Cs₂Sn₂IBr₅ is known to have a band gap of approximately 1.71 eV. For NbNi₂Sn, the band gap is zero. What is the band gap of Nb₅GaSn₂? It has none, as it is a metal. What is the band gap of U₃Au₃Sn₄? It has none, as it is a metal. Na₃CuSnSe₄ is known to have a band gap of about 2.07 eV. CsSnIBr₂ is a semiconductor with a band gap of 1.65 eV.